$E_g$(InSbMoO₆) = 2.9 eV.

Nickel antimony sulfide (NiSbS) is a metallic conductor, and has no band gap.

Ba₂AlSbS₅ is a semiconductor with a band gap of 2.57 eV.

The band gap of chromium antimony triselenide (CrSbSe₃) (0.7 eV) is narrower than that of K₂CsSb (1.0 eV).

How wide is the band gap in Bi(SbTe₂)₃? It's 0.17 eV.